| Crystal | Band gap (eV) |
|---|---|
| Cs2SnCl2.68Br3.32 | 3.55 |
| CsPbBr0.3Cl2.7 | 2.86 |
| Rb3Bi2Br9 | 2.62 |
| CsPbBr2.1Cl0.9 | 2.47 |
| Cs3Bi2Br6.75Cl2.25 | 2.67 |
| Cs2SnCl2.57Br3.43 | 3.51 |